The band gap of U₂Pd₂In is 0 eV, as it is metallic. The band gap in Pb₂V₃Se₅O₁₈ amounts to 3.14 eV. The valence and conduction bands of Pb₁₀Ag₃Sb₁₁S₂₈ are separated by 1.39 eV. Pb0.85Sn0.15Te has a 0.11 eV band gap. V₂PbO₆ ($E_g$ = 2.6 eV) is a semiconductor. With a band gap of 1.65 eV, Sr1.31Pb0.69GeSe4 is a semiconductor. Take the band gap of Na₆Pb₃(PS₄)₄ to be about 2.7 eV. For SrPbO₃, the band gap is approximately 1.76 eV. The accepted value for the band gap of Pb₅Sb₄S₁₁ is around 1.32 eV. The band gap of PbS0.5Se0.5 is 0.33 eV.